SmCo9Si4 is a metal (Eg = 0 eV).

CoC2(SN)2 possesses a gap of 3.2 eV.

CoHf2 has a gap of 0 eV. It is a metal.

The gap of Mn2CoGa is 0 eV, as it is metallic.

CeCoGe2 is a metal (Eg = 0 eV).

LuGa5Co is a metallic conductor, and has no gap.